CsIO₂F₂ exhibits a band gap of approximately 4.5 eV. The valence and conduction bands of cesium fluoride are separated by around 9.9 eV. Silver monofluoride is characterized by a band gap of about 2.8 eV. Another example is LaFS0.51Se0.49, with a band gap of 2.35 eV.